Experimental results

compound, source, magnetic order
"Cu2DySi2 (I4/mmm, of the Dy moments, with the cell doubled along a and c, by neutron diffraction, for Dy)", experimental, antiferromagnetic
"TbInO3 (P63cm, down to 0.1 K, by muon spin relaxation, on a polycrystal)", experimental, none
"DyCuAs2 (P4/nmm, k = (0, 0, 1/2), at 4.2 K, by resonant x-ray scattering, on a single crystal)", experimental, antiferromagnetic
"CeCo9Si4 (I4/mcm, by magnetisation and heat capacity)", experimental, none